Some typical values of the energy gap are 1.4 eV for dithallium trioxide, 1.6 eV for Tl4GeSe4, 1.57 eV for Tl2Hg3Se4 and 0.7 eV for dithallium tritelluride.